The band gap is 2.67 eV in Cs3Bi2Br6.75Cl2.25, against 0.2 eV in BiI0.3Br0.7. CsSn₂Br₅ is a wide-gap material whose band gap is 3.3 eV. The valence and conduction bands of Cs3Bi1.2Sb0.8Br9 are separated by around 2.47 eV. With a band gap of approximately 5.41 eV, DyOBr is an insulator. SnBr₂ has a band gap of approximately 3.4 eV.